Laboratory data

U2Fe2Sn (P4/mbm) | measured | unit cell c = 3.446 Å
YRh (Pm-3m) | measured | unit cell a = 3.407 Å
C14H16NiO2P2Se4 (P-1, 125 K) | measured | unit cell 12.31 Å³ per atom
MnGaPd2 (Fm-3m, powder, 130 K) | measured | unit cell a = 6.164 Å
B10H11C3 (Pnn2, 173 K) | measured | unit cell a = 11.487 Å, b = 11.693 Å, c = 6.896 Å, 9.65 Å³ per atom
C17H18F3N3O3 (P1, 108 K) | measured | unit cell 9.47 Å³ per atom
SrTmCuTe3 (Cmcm, 293 K) | measured | unit cell c = 11.19 Å
PrSnPd (Pnma) | measured | unit cell a = 7.475 Å, b = 4.68 Å, c = 7.979 Å, 23.26 Å³ per atom
BaZnSi (P63/mmc) | measured | unit cell a = 4.387 Å, c = 9.683 Å, 26.90 Å³ per atom
H6C6BrN (P21/m, 120 K) | measured | unit cell 11.43 Å³ per atom
CuInSeS (I-42d) | measured | unit cell a = 5.625 Å
InGeTe2 (Fm-3m) | measured | unit cell a = 6 Å
Cs2TaAgS4 (Fddd) | measured | unit cell a = 5.976 Å, b = 14.098 Å, c = 24.61 Å, 32.40 Å³ per atom
LiNbO3 (R-3c) | measured | unit cell a = 5.138 Å, c = 13.499 Å, 10.29 Å³ per atom
Mg0.981Fe0.028Cr0.011Si0.979O3 (Pnma) | measured | unit cell b = 6.903 Å
Ca3Fe2Si3O12 (Ia-3d, 100 K) | measured | unit cell a = 12.051 Å, 10.94 Å³ per atom
ErMnO3 (Pnma, powder, 3.6 K) | measured | unit cell b = 7.328 Å
Zr6CoBi2 (P-62m, polycrystal) | measured | unit cell a = 7.85 Å, c = 3.7 Å
Nd3BWO9 (P63, hexagonal distorted kagome) | measured | unit cell a = 8.695 Å, c = 5.485 Å
Cs2Hg3Sn2S8 (P-1) | measured | unit cell c = 9.157 Å
CuTe (Pmmn) | measured | unit cell a = 3.155 Å, b = 4.092 Å, c = 6.956 Å, 22.45 Å³ per atom
Eu2PI (R-3m) | measured | unit cell a = 4.445 Å, c = 23.126 Å
Tb2FeSi2 (C2/m) | measured | unit cell a = 10.566 Å, b = 4.152 Å, c = 10.015 Å
Ge0.217NbSe2 (P63/mmc) | measured | unit cell a = 3.456 Å, c = 12.966 Å
C10H10AuN2S8 (P-1, 150 K) | measured | unit cell a = 7.506 Å, b = 7.918 Å, c = 15.184 Å
C18H22Al2O4S2 (P-1, 163 K) | measured | unit cell a = 7.385 Å, b = 7.803 Å, c = 9.774 Å
Ni0.72Au0.28 (Fm-3m, nanostructure) | measured | unit cell a = 3.74 Å
PH3O4 (P21/c, 295 K) | measured | unit cell 8.67 Å³ per atom
CaMgSi2O6 (C2/c) | measured | unit cell 10.98 Å³ per atom
Ti8O15 (P-1) | measured | unit cell b = 7.133 Å
La3Se4Cl (Pnma) | measured | unit cell a = 12.72 Å, b = 8.558 Å, c = 7.95 Å
Sr2NiTeO6 (C2/m, powder, 295 K) | measured | unit cell b = 5.599 Å